The energy gap in Na4MgSi2Se6 amounts to about 2.85 eV.

What is the energy gap of HgMg2? It has none, as it is a metal.

The energy gap of MgB7 is approximately 1.9 eV.

It takes approximately 0.78 eV to lift an electron across the energy gap of Mg2Si.

Going from Zn0.4Mg0.6WO4 to Lu2O3, the energy gap rises from 4.76 eV to 5.5 eV.

Lu3NbO7 is a wide-gap material with an energy gap of about 3.8 eV.

What is the energy gap of LuNi2B2C? It has none, as it is a metal.

LuI3 is known to have an energy gap of 4.2 eV.

Lu0.5Nd0.5VO4 is a wide-gap material whose energy gap is about 3.65 eV.